Ge5La is a metal, with no band gap. LaCl3 has a 7.0 eV band gap. La2NiGe3 has a band gap of 0 eV. It is a metal. La2PbSe4 has a band gap of 1.26 eV. What is the band gap of LaBiFe2O6? It is 2.17 eV. La3LuSe6 is a semiconductor whose band gap is 1.26 eV.